The bandgap in Bi2S3 amounts to 1.3 eV.

LuBi is metallic, so its bandgap is 0 eV.

Ca5Bi2(NH)2 is known to have a bandgap of approximately 0.94 eV.

Rh3Bi14 is metallic, so its bandgap is 0 eV.

Going from TlBiP2S6 to Bi2Ti2O7, the bandgap rises from 1.81 eV to 3.0 eV.

CsBi2 is a metal (E_g = 0 eV).

The conduction band of YbV2BiO8 lies about 2.6 eV above its valence band.

Cs2BiAgCl6 has a wider bandgap (2.77 eV) than Bi2Te1.6S1.4 (0.2 eV).